Gap
- CsPbBr1.8Cl1.2: 2.53 eV
- CsCuCe2S6: 2.0 eV